How wide is the band gap in RbZn2BO3Cl2? It's 6.26 eV. The band gap of BaLa4Ti4O15 is 3.85 eV.